For Sn3Sb2, the gap is zero.

Consider CsInSn2S6, which has a gap of approximately 2.47 eV.

LuPd2Sn is metallic, so its gap is 0 eV.

CoSn is a metallic conductor, and has no gap.

ScPd2Sn is a metal (E_g = 0 eV).

Consider LiLa3SnS7, which has a gap of 2.4 eV.